What is the band gap of CoNi2S4? It has none, as it is a metal.

CuGaS0.5Se1.5 is a semiconductor whose band gap is 1.87 eV.

Take the band gap of Hg3S2Cl2 to be approximately 2.56 eV.

For Ag2SO4, the band gap is approximately 3.86 eV.